Task: give the experimental result for Sr0.95La0.05TiO3 (Pm-3m, 297 K).
Answer: unit cell a = 3.91 Å

Task: give the experimental result for NbTe4 (P4/mcc).
Answer: unit cell a = 6.49 Å